BiSeI's bandgap is 1.32 eV.

Ba₃SiSe₅ is a semiconductor with a bandgap of approximately 2.58 eV.

The bandgap is 1.83 eV in Rb₂Ag₂GeSe₄, against 1.73 eV in HfS1.66Se0.34.